Mg2Ge0.2Si0.8 ($E_g$ = 0.79 eV) is a semiconductor.

The valence and conduction bands of Li₂SrGeS₄ are separated by around 3.75 eV.